Values from experiment

- CaIrO3 (Cmcm, powder): Slope with pressure of the two longest Ca-O bonds (to the 8f oxygens capping the trigonal prism, 2.5073 Å at zero pressure), linear fit from 0 to 9.7 GPa at room temperature; negative means shortening: value (experimental) -3.68 1e-3 A/GPa